B4Rh4Sm is metallic, so its band gap is 0 eV.

Rh has no band gap: it is a metal.

Consider AgRhO2, which has a band gap of approximately 1.7 eV.

RhP2's band gap is around 1.0 eV.